| Crystal | Band gap (eV) |
|---|---|
| Tl4SiS4 | 2.2 |
| CdSiO3 | 5.1 |
| Ca2Si | 0.9 |
| NiSi | 0 |
| YCo9Si4 | 0 |
| Be3Al2Si6O18 | 8.9 |